Measured properties

NbRu (P4/mmm, powder, 295 K): Lattice constant b of the centred orthorhombic phase of NbRu (51.1 at.% Ru) at room temperature, in the four-atom cell that is about √2 × √2 × 1 times the CsCl cell by measurement -> value 4.228 A
CuGeO3 (Pmma, powder, 78 K): Mn-O bond length to the two apical O(1) atoms for Mn on the Cu site of CuGeO3 with 1.5% Mn, by EXAFS at 78 K; shorter than the host's apical Cu-O(1) distance of 2.78 A by measurement -> value 2.38 A